Rh3Te4 is a metal, with no gap.

RhSeCl exhibits a gap of approximately 1.4 eV.